Reported measurements

According to lab measurements, AlSi2HO6 (P-1, polycrystal, 306 K) has a thermal conductivity of 4.94 W/(m K).